Experimental results

| formula | unit cell, experimental |
|---|---|
| RuS1.95 (Pa-3) | a = 5.62 Å |
| KMnPO4 (P-1, 295 K) | a = 5.48 Å, b = 8.63 Å, c = 8.89 Å |
| C10H16Cs2N4NiO14 (P-1, 100 K) | 10.3 Å³ per atom |
| RbCuC2 (P42/mmc) | a = 4.93 Å, c = 8.29 Å, 25.1 Å³ per atom |
| EuGa2Al2 (I4/mmm, 298 K) | a = 4.34 Å, c = 10.97 Å |
| HoBi (Fm-3m, 6 K) | a = 6.21 Å |
| Tl3AsS3 (R3m) | a = 9.57 Å, c = 6.99 Å, 26.4 Å³ per atom |
| C4H9O2NS (P-1, 235 K) | 8.9 Å³ per atom |
| ErAl5Pt3 (Pnma, 293 K) | a = 20.46 Å, b = 4.04 Å, c = 7.28 Å, 16.7 Å³ per atom |
| DyNiAl (P-62m, polycrystal) | a = 7 Å, c = 3.85 Å |
| Cr3P (I-4, powder) | a = 9.19 Å, c = 4.56 Å |
| BaSiF6 (R-3m, powder, 298 K) | a = 7.19 Å, c = 7.01 Å |
| BaCe2CoS5 (I4/mcm) | a = 7.88 Å, c = 13.6 Å, 23.5 Å³ per atom |
| NaCo2As3O10 (P-1, 298 K) | 12.4 Å³ per atom |
| PBr2N (P42/n) | a = 11.19 Å, c = 6.19 Å, 24.2 Å³ per atom |
| Cs2Li2GeO4 (P-1) | 16.7 Å³ per atom |
| H10C2N2O5 (P21212) | a = 8.03 Å, b = 10.3 Å, c = 3.82 Å, 8.3 Å³ per atom |
| HgCl2 (Pnma) | a = 12.73 Å, b = 5.96 Å, c = 4.33 Å, 27.4 Å³ per atom |
| CeSF (P4/nmm, 293 K) | a = 4 Å, c = 6.96 Å |
| Y0.06V2O5 (Pmmn) | a = 11.52 Å, b = 3.57 Å, c = 4.37 Å |
| CdIn2Te4 (I-4) | a = 6.21 Å, c = 12.4 Å, 34.1 Å³ per atom |
| Pr2Ir2O7 (Fd-3m, cubic pyrochlore, 100 K) | a = 10.38 Å |
| PH17C4N2O6 (P21/c, 293 K) | 8.1 Å³ per atom |
| LiNbO3 (R3c, doped, ferroelectric R3c) | a = 5.14 Å, c = 13.86 Å |